Experimental results

| formula | linear thermal expansion coefficient [10⁻⁶/K], lab-measured |
|---|---|
| Ni3V2O8 (Cmce, powder, along a, 299 to 873 K) | 11.62 |
| C6H14N4O6 (Pnma, along b, 295 K) | 274 |
| Na2Ni2TeO6 (P63/mcm, powder, hexagonal layered, honeycomb Ni/Te oxide layers, in the basal plane, 300 to 725 K) | 12.99 |
| InAg3 (P63/mmc, 343 to 523 K) | 18.63 |
| TiHfInC (P63/mmc, 300 to 1273 K) | 8.6 |
| LiMn2O4 (Fd-3m, powder, 298 to 973 K) | 12 |
| EuZn2P2 (P-3m1, powder, along c, 300 K) | 14.8 |
| PbSO4 (Pnma, along a, 300 K) | 19.3 |
| BiI3 (R-3, film, rhombohedral R-3, in the basal plane, 295 to 353 K) | 31 |
| Ti2AlN (P63/mmc, powder, along c, 298 to 1073 K) | 9.75 |
| MnO2 (P42/mnm, powder, along c, 298 to 673 K) | 7 |
| LiCl (Fm-3m, 300 K) | 43.8 |
| Co0.1Ni0.9Zr2 (I4/mcm, in the basal plane, 303 to 573 K) | 10.5 |
| Bi (R-3m, along c, 295 K) | 16.85 |
| Hf(WO4)2 (P213, 299 K) | -7.97 |
| BaV2O6 (C222, polycrystal, 303 to 623 K) | 10 |
| BaMoO3 (Pm-3m, 298 to 873 K) | 9.47 |
| CdSe (P63mc, along c, 300 K) | 2.76 |
| In0.97Ag4.03 (Fm-3m, 283 to 338 K) | 20.9 |
| PbF2 (Fm-3m, 300 K) | 28.5 |
| La2NiO4.15 (I4/mmm, 348 to 1173 K) | 13.8 |
| Ga2O3 (C2/m, powder, 295 K) | 3.65 |
| Mo0.813V0.187 (Im-3m, 310 to 1273 K) | 6.674 |
| NaSbF6 (Fm-3m, 323 K) | 20.7 |